According to lab measurements, LaNi9Si4 (I4/mcm, tetragonal ordered variant of NaZn13 type, calorimetric) has a Debye temperature of 400 K.
In the laboratory, Mo4Ga20Te (I4/m, powder, tetragonal Mo4Ga21 type, calorimetric) shows a Debye temperature of 278 K.
According to lab measurements, Ca3Ir4Ge4 (I-43m, polycrystal, calorimetric) has a Debye temperature of 235 K.
According to lab measurements, LuOs3B2 (P6/mmm, polycrystal, calorimetric) has a Debye temperature of 355 K.
In the laboratory, Na2Ga6Te10 (R32, from the speeds of sound, on a polycrystal) shows a Debye temperature of 169 K.
In the laboratory, SrC6 (P63/mmc, calorimetric) shows a Debye temperature of 414 K.
According to lab measurements, ReB2 (P63/mmc, polycrystal, elastic, 300 K) has a Debye temperature of 738 K.
According to lab measurements, MnF2 (P42/mnm, elastic) has a Debye temperature of 393 K.
In the laboratory, WS2 (C2/m, powder, 2M (monoclinic, 1T' layers), calorimetric) shows a Debye temperature of 206.7 K.
In the laboratory, Be13Eu (Fm-3c, roughly, from the low-temperature heat capacity, on a single crystal) shows a Debye temperature of 835 K.
In the laboratory, Re7B3 (P63mc, hexagonal Th7Fe3-type, noncentrosymmetric, calorimetric) shows a Debye temperature of 440 K.
In the laboratory, Ti2.115Ni2Sn0.885 (P42/mnm, 97.7% dense, calorimetric) shows a Debye temperature of 373 K.